Table 3. Band gap of some solids
Material	$E_g$ (eV)
gadolinium orthoferrite	2.21
Lu0.5Sc0.5FeO3	1.75
Ba3(VO4)2	3.8
copper metaborate	4.0
Nd3WO6Cl3	3.66
lanthanum lutetium oxide	5.6
barium bismuth niobate	3.3
barium orthoplumbate (Ba2PbO4)	1.7
Ti0.9688V0.0312O2	3.22
Te2V2O9	2.0